| Material | E_g (eV) |
|---|---|
| SnS0.8Se1.2 | 1.53 |
| K₂EuSiSe₅ | 2.0 |
| RbTb₂CuSe₄ | 1.62 |
| Pb0.97Sn0.03Se | 0.24 |
| ZnSc2S2.8Se1.2 | 1.83 |
| Se0.5Te0.5 | 0.75 |
| Cu2GeS1.2Se1.8 | 1.26 |
| Ba₄Ga₄SnSe₁₂ | 2.16 |
| EuCu₂SnSe₄ | 1.55 |
| Li0.2Na0.8AsSe2 | 1.57 |